The accepted value for the gap of TmVO4 is about 3.7 eV.

V3Au is a metallic conductor, and has no gap.

Eg(VMoO5) = 1.6 eV.

For VI3, the gap is 0.7 eV.

Another example is ScV0.1P0.9O4, with a gap of 4.24 eV.

With a gap of 2.1 eV, Na3VS4 is a semiconductor.

For Sr3V2O8, Eg = 3.75 eV.

How wide is the gap in V2PO5? It's approximately 0.48 eV.

IrV2 has no gap: it is a metal.

What is the gap of Ti0.993V0.007O2? It is about 3.18 eV.